| Compound | Forbidden gap (eV) |
|---|---|
| HgEuGeSe₄ | 1.97 |
| copper manganese tin selenide | 0.88 |
| Al0.9In1.1Se3 | 2.3 |
| germanium(II) selenide | 1.16 |